The band gap of MgSn(OH)6 is approximately 4.09 eV. E_g(NiAl2O4) = 3.34 eV. RbNdTa2O7 is a wide-gap material whose band gap is approximately 4.54 eV. LaO is metallic, so its band gap is 0 eV.